Reported measurements

[measured] CuBr (F-43m, 10 K): Linear pressure coefficient of the zone-centre TO phonon of zincblende CuBr under hydrostatic pressure (not biaxial strain), from a quadratic fit over 0 to 4 GPa at 10 K; positive means the mode stiffens on compression: value = 8 cm-1/GPa
[measured] Bi2Se3 (R-3m): Hydrostatic pressure coefficient of the A1g(1) Raman mode (72.2 cm-1 at 1 atm), linear fit starting at ambient pressure (below about 5 GPa), room temperature; positive means the mode stiffens under compression: value = 3.2 cm-1/GPa
[measured] GeO2 (P3221, powder): Pressure slope of the frequency of the 961 cm-1 E(TO) Raman mode, the highest TO mode listed for quartz-type GeO2 (uncertainty 0.5; positive = stiffens under compression): value = 1 cm-1/GPa
[measured] La2O3 (P-3m1, powder): Linear pressure coefficient of the high-frequency Eg Raman mode of A-type La2O3 (418 cm-1 at zero pressure); positive means the wavenumber rises with pressure: value = 3.23 cm-1/GPa
[measured] C0.985B0.015 (Fd-3m, doped, cubic diamond): 1000 cm-1 band, below 14 GPa: value = 0.8 cm-1/GPa
[measured] YTiO3 (Pnma, orthorhombic perovskite (GdFeO3 type), 295 K): linear shift of optical gap in the higher-pressure range (above about 10 GPa): value = -145 cm-1/GPa
[measured] HfSiO4 (I41/amd, powder, 295 K): Pressure derivative dν/dP of the hafnon A1g SiO4 bending Raman mode at 450.3 cm-1, linear fit below 20.6 GPa at room temperature; positive means the mode stiffens on compression (no pressure medium, so not strictly hydrostatic): value = 1.1 cm-1/GPa
[measured] MoSe2 (P63/mmc, 2H): E1g: value = 1.68 cm-1/GPa